Values from experiment

[measured] Rb (Im-3m, 295 K): Volume at which bcc Rb transforms to fcc (70 kbar, room temperature), as a fraction of the zero-pressure room-temperature bcc volume, V/V0: value = 0.478 1
[measured] KBe2BO3F2 (R-3c, at 400 nm, along c): Extraordinary refractive index at 400 nm of the R32 polymorph of KBe2BO3F2 (the R32 phase's own value, not a change from R-3c): value = 1.4044 1
[measured] Ag (Fm-3m): Volume size factor of Au dissolved in fcc Ag, (1/V)(dV/dx) at x -> 0, with V the volume per atom and x the Au atomic fraction, at room temperature; negative means that Au shrinks the Ag lattice: value = -0.0178 1
[measured] InSe (R3m, 3-layer polytype): Pressure derivative dB/dP of the bulk modulus of γ-InSe at zero pressure, from an equation-of-state fit to measured volumes with B0 = 24(3) GPa; positive means that it stiffens under hydrostatic pressure: value = 8.6 1
[measured] Xe (Fm-3m, 295 K): Axial ratio c/a of the hcp xenon formed from fcc under pressure, nearly constant from about 5 to 86 GPa at room temperature (ideal close packing, as in fcc, is 1.633): value = 1.631 1
[measured] FePd3 (Pm-3m, polycrystal): Pressure derivative B' of the bulk modulus (positive: stiffens under pressure) from a free Rydberg-Vinet fit to an ordered polycrystal's cell volume from 0 to 14.5 GPa at room temperature, with B0 = 164.9(2) GPa and V0 = 57.2812 A^3: value = 8.36 1
[measured] ZnSnP2 (I-42d, powder): Phosphorus position parameter u (0.25 = undisplaced) of nearly fully ordered chalcopyrite ZnSnP2, with refined Zn/Sn long-range order parameter 0.968 (1.6% antisite occupancy); it rises to 0.248 at order parameter 0.489: value = 0.234 1
[measured] NaCl (Fm-3m, polycrystal, 300 K): Cell volume of rock-salt NaCl at 11.35 GPa and 300 K relative to that at ambient pressure, V/V0 (below 1 is contraction); pressure derived from simultaneously measured sound speeds and density: value = 0.7742 1
[measured] Ni (Fm-3m, (001) face): Critical exponent beta1 with which the surface magnetization of clean Ni(001) falls to zero on warming to the Curie point, M proportional to (1 - T/Tc)^beta1, for 1 - T/Tc from about 0.002 to 0.1 (uncertainty 0.02): value = 0.8 1
[measured] GeTe (R3m): Hexagonal-axis c/a ratio at ambient conditions with 50% of the Te replaced by Se, up from 2.561 in pure GeTe (undistorted rock salt is 2.4495): value = 2.589 1
[measured] Ni3P (I-4, powder, 295 K): Axial ratio c/a of Ni3P powder under quasi-hydrostatic compression in neon (not uniaxial stress), which stays constant at this value from 0.5 to 35 GPa, so that a and c shrink by the same fraction: value = 0.4897 1
[measured] Mg1.81Fe0.19SiO4H0.024 (Imma, wadsleyite, 300 K): first pressure derivative of adiabatic bulk modulus at ambient conditions, Voigt-Reuss-Hill average: value = 5.1 1